Reported measurements

Task: give the experimental result for SiO2 (P3221, 298 K).
Answer: unit cell a = 4.916 Å, c = 5.408 Å, 12.58 Å³ per atom

Q: What unit cell has been measured for Sm2SO2 (P-3m1)?
A: a = 3.887 Å, c = 6.709 Å, 17.56 Å³ per atom.

Task: give the experimental result for DyNiAl3 (Pnma, polycrystal).
Answer: unit cell c = 10.611 Å

Q: What unit cell has been measured for Sc2MnB2Rh5 (P4/mbm)?
A: a = 9.371 Å, c = 3.059 Å.

Task: give the experimental result for Yb2O2CN2 (P-3m1, powder).
Answer: unit cell a = 3.641 Å

Task: give the experimental result for Ba2PbO4 (I4/mmm).
Answer: unit cell a = 4.296 Å, c = 13.3 Å, 17.53 Å³ per atom

Task: give the experimental result for MnHg (P4/mmm).
Answer: unit cell a = 3.288 Å, c = 3.313 Å, 17.91 Å³ per atom

Task: give the experimental result for CeRh2As2 (P4/nmm, CaBe2Ge2-type tetragonal, 300 K).
Answer: unit cell a = 4.283 Å, c = 9.865 Å

Q: What unit cell has been measured for InGaZn3O6 (R-3m)?
A: a = 3.287 Å, c = 41.589 Å.

Q: What unit cell has been measured for H3CN2O (C2/c, 295 K)?
A: 8.55 Å³ per atom.

Q: What unit cell has been measured for Y5Si3 (P63/mcm)?
A: a = 8.403 Å, c = 6.303 Å.

Task: give the experimental result for YAl2.8Si0.2 (P63/mmc).
Answer: unit cell a = 6.247 Å, c = 4.59 Å